When C2SNOF (Pnma, 293 K) is measured, the unit cell is a = 11.407 Å, b = 5.755 Å, c = 5.975 Å, 16.34 Å³ per atom. Researchers measured UNb3O10 (Fddd) and found that its unit cell is a = 7.38 Å, b = 12.78 Å, c = 15.96 Å, 13.44 Å³ per atom. When Na4Se2H6O11 (Fdd2, orthorhombic, Na2CrO4.1.5H2O type, non-standard setting, 100 K) is measured, the unit cell is a = 6.753 Å, b = 8.63 Å, c = 35.206 Å. When C20H8S2 (P21/c, 173 K) is measured, the unit cell is a = 9.659 Å, b = 4.373 Å. When VAl(TeO4)2 (P21/c, 298 K) is measured, the unit cell is b = 4.841 Å. When Cu2ZnSnS4 (I-4, powder, 295 K) is measured, the unit cell is a = 5.432 Å, c = 10.831 Å. Researchers measured KHC4O4F2 (Pbcm, 120 K) and found that its unit cell is a = 4.638 Å, b = 8.057 Å, c = 15.43 Å, 12.01 Å³ per atom. Researchers measured NiH8C6SN2O4 (Cmcm, 293 K) and found that its unit cell is a = 6.476 Å, b = 7.222 Å, c = 16.615 Å, 8.83 Å³ per atom. When VPt3 (I4/mmm) is measured, the unit cell is a = 3.861 Å, c = 7.824 Å, 14.58 Å³ per atom. Researchers measured Ba2PrCu3O7 (Pmmm) and found that its unit cell is a = 3.865 Å, b = 3.931 Å, c = 11.725 Å, 13.70 Å³ per atom. Researchers measured Fe2.96Nd0.04O4 (Fd-3m, doped, cubic spinel, 300 K) and found that its unit cell is a = 8.42 Å. When EuCuSb (P63/mmc, hexagonal ABC-type layered, 300 K) is measured, the unit cell is a = 4.513 Å, c = 8.546 Å. When C5H6N2O4 (P-1, 293 K) is measured, the unit cell is a = 3.729 Å, b = 9.836 Å, c = 10.487 Å. When Pt0.95Au0.05 (Fm-3m) is measured, the unit cell is a = 3.931 Å. When Y1.92Er0.06Zr0.02O3 (Ia-3, doped, cubic yttria (bixbyite)) is measured, the unit cell is a = 10.599 Å. When LaRh2 (Fd-3m) is measured, the unit cell is a = 7.647 Å, 18.63 Å³ per atom.